For Ga0.6In1.4Se3, the band gap is 2.09 eV.

Na4SnSe4 exhibits a band gap of approximately 2.17 eV.

PbTe0.65Se0.35 is characterized by a band gap of 0.3 eV.

What is the band gap of Cs2HgSn3Se8? It is 1.96 eV.

The accepted value for the band gap of K4Hf3Se14 is 2.02 eV.

The accepted value for the band gap of YCuOSe is 2.58 eV.

The conduction band of Pb2Se2O7 lies 3.49 eV above its valence band.

The band gap is 2.14 eV in NbCu3Se4, against 1.98 eV in Ga0.2In1.8Se3.

PbTe0.6Se0.35S0.05 has a 0.31 eV band gap.